copper indium selenide
Band gap: 1.02 eV

LiVCuO4
Band gap: 2.15 eV

Cu9Al4
Band gap: 0 eV

CuTeCl
Band gap: 1.4 eV